Laboratory data

compound	shear modulus (experimental) [GPa]
Ti (P6/mmm, polycrystal)	60